Reported measurements

Experiments find that AgTe4Au (P2/c) has a unit cell of 27.76 Å³ per atom.

Experiments find that CsB9H14 (P-1) has a unit cell of 10.08 Å³ per atom.

Experiments find that TaFeGe (Pnma, powder) has a unit cell of c = 7.258 Å.

Experiment gives BaCu8As4 (I4/m) a unit cell of a = 10.455 Å, c = 3.969 Å, 16.69 Å³ per atom.

Experiments find that LaMgGa (P-62m) has a unit cell of a = 7.602 Å, c = 4.596 Å.

Experiment gives AgCuVO4 (Pnma, orthorhombic, Pnma setting, 300 K) a unit cell of a = 9.255 Å, b = 6.778 Å, c = 5.401 Å.

Experiments find that Sr4Bi6Se13 (P21/m, 293 K) has a unit cell of 28.90 Å³ per atom.

Experiments find that H6PdC6N2Cl2O (P21/c, 200 K) has a unit cell of 12.25 Å³ per atom.

Experiments find that Sr3P3ClO10 (Pnma) has a unit cell of a = 10.617 Å, b = 10.736 Å, c = 8.735 Å, 14.64 Å³ per atom.

Experiment gives NaMnSb (P4/nmm, powder, 24 K) a unit cell of a = 4.447 Å.

Experiments find that C9H3Cl2NO2S (C2/c, 120 K) has a unit cell of a = 18.03 Å.

Experiments find that Ag2CrO4 (Pnma) has a unit cell of a = 10.063 Å, b = 7.029 Å, c = 5.54 Å.

Experiment gives C5H6ON4S (C2/c) a unit cell of 10.54 Å³ per atom.

Experiments find that MnCuAs (P4/nmm, film) has a unit cell of a = 3.82 Å, c = 6.318 Å.

Experiment gives RuO2 (Pa-3, powder) a unit cell of a = 4.859 Å.

Experiment gives LuVO4 (I41/amd, powder) a unit cell of a = 7.025 Å, c = 6.235 Å.

Experiments find that CH2O (P212121) has a unit cell of a = 5.49 Å, b = 8.422 Å, c = 9.345 Å, 9.00 Å³ per atom.

Experiments find that AgCNO (P21/m, powder) has a unit cell of a = 5.474 Å, b = 6.378 Å, c = 3.417 Å.

Experiments find that LaAl3Pd2 (P6/mmm) has a unit cell of a = 5.508 Å, c = 4.227 Å, 18.51 Å³ per atom.

Experiment gives CsCdCl3 (P63/mmc) a unit cell of a = 7.418 Å, c = 18.39 Å, 29.21 Å³ per atom.

Experiments find that FeO (Fm-3m) has a unit cell of a = 4.332 Å, 10.16 Å³ per atom.

Experiments find that CuSeO3 (P-1) has a unit cell of 13.20 Å³ per atom.

Experiment gives CCl3F3Si (C2/m) a unit cell of a = 11.644 Å, b = 9.383 Å, c = 6.227 Å.

Experiment gives CePO4 (P21/c) a unit cell of 12.50 Å³ per atom.